| Compound | Forbidden gap (eV) |
|---|---|
| trivanadium pentoxide (V₃O₅) | 0.62 |
| lanthanum oxide iodide | 4.82 |
| cadmium metastannate (CdSnO₃) | 3.0 |
| barium pyrovanadate (Ba₂V₂O₇) | 3.09 |
| lithium ditungstate (Li₂W₂O₇) | 4.03 |
| Ba₂CoWO₆ | 2.46 |